Table 4. Band gap of some solids
Material	E_g (eV)
In2FeS4	1.38
SrLaCuS3	1.86
CuFeS2	0.53
Sn3Se5S	1.41
Y3GaS6	2.88
ZnHg3S2Cl4	2.65
LaYbS3	1.6
Sr2InO3CuS	2.29
Ti2S	0
MgY6Si2S14	2.26